The band gap is 2.7 eV for zinc disulfide (ZnS2), 2.1 eV for BaPrCuS3, 1.65 eV for Cu2MgSn3S8, 1.72 eV for Sr2Sb2Se3O2, 3.48 eV for Cd(SbO3)2, 0.6 eV for AgSb0.3Bi2.7S5, 5.0 eV for Sr(SbO3)2, 0.2 eV for Sb2Os, 1.48 eV for Pb9Sb22S42 and 2.25 eV for CsSbS6.